AgI (wurtzite)
Bandgap: 3.0 eV

AgAsS2
Bandgap: 2.08 eV

Ag3Sn
Bandgap: 0 eV

BiAgOS
Bandgap: 1.5 eV

In2Cu0.9AgTe4
Bandgap: 0.89 eV

K2Ag2Sn2S6
Bandgap: 2.43 eV

AgCd2GaSe4
Bandgap: 1.7 eV

AgAlSnSe4
Bandgap: 1.85 eV

Al2Cu
Bandgap: 0 eV

V3Al
Bandgap: 0 eV